Measured properties

Q: What unit cell has been measured for Sm3Si2Ir2 (Cmcm)?
A: a = 4.097 Å, b = 10.593 Å, c = 13.275 Å, 20.58 Å³ per atom.

Q: What unit cell has been measured for Ba0.98Ca0.02TiO3 (P4mm, 295 K)?
A: a = 3.994 Å, c = 4.028 Å.

Q: What unit cell has been measured for Ca5Ir3O12 (P-62m, powder)?
A: a = 9.427 Å, c = 3.195 Å.

Task: give the experimental result for LiMnTe2 (P3m1).
Answer: unit cell a = 4.517 Å, c = 7.187 Å

Task: give the experimental result for IF5 (C2/c).
Answer: unit cell 15.91 Å³ per atom

Task: give the experimental result for TaRu (P4/mmm).
Answer: unit cell a = 3.155 Å, c = 3.206 Å, 15.96 Å³ per atom

Task: give the experimental result for Lu4CdPd (F-43m, powder).
Answer: unit cell a = 13.386 Å

Task: give the experimental result for Cu0.01Bi2Te2Se (R-3m).
Answer: unit cell a = 4.3 Å, c = 30 Å

Task: give the experimental result for CeZnPO (P4/nmm, powder).
Answer: unit cell a = 4.013 Å, c = 8.824 Å

Task: give the experimental result for HoAu3Al7 (R-3c, 295 K).
Answer: unit cell a = 8.006 Å

Q: What unit cell has been measured for BaGdFeCuO5 (P4mm, powder)?
A: a = 3.893 Å, c = 7.685 Å.

Task: give the experimental result for Rb2ZrCl6 (Fm-3m).
Answer: unit cell a = 10.178 Å, 29.29 Å³ per atom

Task: give the experimental result for FeBr3 (R-3).
Answer: unit cell a = 6.4 Å

Task: give the experimental result for FeH8Cl2O4 (P21/c).
Answer: unit cell 11.04 Å³ per atom

Task: give the experimental result for KTlO (C2/m).
Answer: unit cell b = 3.625 Å

Task: give the experimental result for Ti0.822Nb0.272Al0.906 (P4/mmm).
Answer: unit cell c = 4.074 Å